Li2MgSnSe4 is known to have a band gap of 2.62 eV. How wide is the band gap in (TaSe4)2I? It's approximately 0.26 eV. Another example is SnS1.2Se0.8, with a band gap of approximately 1.71 eV. GaS0.37Se0.63 is known to have a band gap of 2.24 eV. Gd4O4Se3 is known to have a band gap of 1.46 eV. The band gap of Ag2SnSe3 is approximately 0.81 eV. CuCrSnSe4 has a 0.5 eV band gap. Na0.35K0.65AsSe2 has a wider band gap (2.01 eV) than Cu2ZnGeSe4 (1.63 eV). TmMo6Se8 has no band gap: it is a metal.